HfS0.51Se1.49 is a semiconductor whose bandgap is around 1.35 eV.

Consider CdIn2Se4 (α), which has a bandgap of 1.51 eV.